According to lab measurements, Ag (Fm-3m, 300 K) has an elastic constant C12 of 94 GPa.
According to lab measurements, KCl (Fm-3m, 300 K) has an elastic constant C12 of 6.6 GPa.
According to lab measurements, BaTiO3 (P4mm) has an elastic constant C12 of 107 GPa.
In the laboratory, Gd (P63/mmc, 295 K) shows an elastic constant C12 of 25.3 GPa.